NaLiZnS2 exhibits an energy gap of 3.41 eV. What is the energy gap of Na2Ti6O13? It is around 3.5 eV.